What is the band gap of Sr₃B₆Rh₈? It has none, as it is a metal.

CeCo₁₂B₆ has a band gap of 0 eV. It is a metal.